Measured properties

- Nd2Sn2O7 (Fd-3m, powder, pyrochlore, for Nd, 0.06 K): ordered moment (measured) 1.708 μB
- YFe11Mo (I4/mmm, for Fe, 6 K): ordered moment (measured) 1.9 μB